Values from experiment

## CaPd2Al3 (P6/mmm, hexagonal YNi2Al3 type, 300 K)
Lab-measured results
unit cell: a = 9.363 Å, c = 4.24 Å

## TbPO4 (I41/amd)
Lab-measured results
unit cell: a = 6.941 Å, c = 6.07 Å, 12.19 Å³ per atom

## Al2SiO5 (Pnnm, 298 K)
Lab-measured results
unit cell: a = 7.798 Å, b = 7.903 Å, c = 5.557 Å, 10.70 Å³ per atom

## C4H3S (P21/c, 173 K)
Lab-measured results
unit cell: 11.85 Å³ per atom

## Co3B7IO13 (F-43c)
Lab-measured results
unit cell: a = 12.11 Å, 9.25 Å³ per atom

## H6C3O (P-1, 150 K)
Lab-measured results
unit cell: 8.85 Å³ per atom

## LuAgSn (P-62m, polycrystal)
Lab-measured results
unit cell: a = 7.238 Å, c = 4.425 Å

## CeLiGe2 (Pnma, 200 K)
Lab-measured results
unit cell: a = 7.816 Å

## VTe2 (P-3m1, film, 15.7 nm)
Lab-measured results
unit cell: c = 6.58 Å

## BaCe2ZnS5 (I4/mcm)
Lab-measured results
unit cell: a = 7.91 Å, c = 13.658 Å, 23.74 Å³ per atom

## NdFeO3 (Pnma, polycrystal, 295 K)
Lab-measured results
unit cell: a = 5.579 Å

## CeIn2Pd (Cmcm, 293 K)
Lab-measured results
unit cell: a = 4.621 Å, b = 10.694 Å, c = 7.455 Å

## NiH14C6N8O2 (P21/c, 100 K)
Lab-measured results
unit cell: 8.97 Å³ per atom

## Sr2Ru0.76Ir0.24O4 (I4/mmm, 295 K)
Lab-measured results
unit cell: a = 3.875 Å, c = 12.791 Å

## Lu(OH)2Cl (P21/m, 140 K)
Lab-measured results
unit cell: a = 6.184 Å, b = 3.513 Å, c = 6.551 Å

## Sr2.63La0.37Ge0.63Sb2.37Se8 (Pnma, orthorhombic Sr3GeSb2Se8 type, Pnma setting, 293 K)
Lab-measured results
unit cell: a = 12.537 Å, b = 4.348 Å, c = 28.812 Å

## RbAgF3 (I4/mcm, powder)
Lab-measured results
unit cell: a = 6.335 Å, c = 8.44 Å

## Ce3GaN (Pm-3m, powder)
Lab-measured results
unit cell: a = 4.982 Å

## CuH3C4I2N2 (P212121, 293 K)
Lab-measured results
unit cell: a = 4.183 Å, b = 10.814 Å, c = 17.961 Å, 16.93 Å³ per atom

## Pr2Mn3Sb4S12 (C2/m, 293 K)
Lab-measured results
unit cell: 22.34 Å³ per atom

## YbSF (P4/nmm, powder, 293 K)
Lab-measured results
unit cell: a = 3.711 Å, c = 6.809 Å

## Dy3CoGaS7 (P63, powder)
Lab-measured results
unit cell: c = 6.073 Å

## Ba7Al13 (P-3m1, 293 K)
Lab-measured results
unit cell: a = 6.1 Å, c = 17.269 Å, 27.82 Å³ per atom

## BaSnO3 (Pm-3m, cubic perovskite)
Lab-measured results
unit cell: a = 4.115 Å

## Gd2Fe17 (R-3m)
Lab-measured results
unit cell: a = 8.54 Å, c = 12.428 Å, 13.77 Å³ per atom

## Y0.4Sc0.6PO4 (I41/amd, 295 K)
Lab-measured results
unit cell: a = 6.714 Å, c = 5.886 Å

## Ce(GeRu)2 (I4/mmm, polycrystal)
Lab-measured results
unit cell: a = 4.269 Å, c = 10.048 Å

## C5H3OS (P21/c, 173 K)
Lab-measured results
unit cell: 11.78 Å³ per atom

## EuGe (Cmcm, powder)
Lab-measured results
unit cell: a = 4.715 Å, b = 11.26 Å, c = 4.101 Å

## CeMgTl (P-62m)
Lab-measured results
unit cell: a = 7.741 Å, c = 4.737 Å

## La5Re3MgO16 (P-1, powder)
Lab-measured results
unit cell: c = 10.168 Å

## CdBiSe2I (C2/m, 293.15 K)
Lab-measured results
unit cell: c = 10.193 Å